What is the gap of LiCu₃TiSe₄? It is 1.86 eV.

UCu₅ is a metal, with no gap.

It takes 1.45 eV to lift an electron across the gap of Cu2CdGeS0.8Se3.2.

CuCr₂S₄ is a metallic conductor, and has no gap.